| Material | Band gap (eV) |
|---|---|
| Yb₂O₃ | 4.9 |
| YbVO₄ | 3.79 |
| YbAlO₃ | 5.0 |
| YbFeO₃ | 2.1 |
| YbC₆ | 0 |
| YbMnO₃ | 1.35 |